Take the band gap of CdIn2Se4 (α) to be 1.51 eV.

Eg(CdIn2Se2S2) = 1.95 eV.

The band gap of Cu2CdGeS3.2Se0.8 (1.88 eV) is narrower than that of Zn0.07Cd0.93S (2.5 eV).

Cadmium(II) selenide (CdSe) is a semiconductor with a band gap of 1.74 eV.

Cu2CdGeS1.6Se2.4's band gap is 1.61 eV.

Cd0.9766Zn0.0234Te has a 1.51 eV band gap.

The valence and conduction bands of Cd0.908Zn0.092Te are separated by around 1.56 eV.

What is the band gap of cadmium tellurite? It is 3.9 eV.

Eg(Ca2CdP2) = 1.98 eV.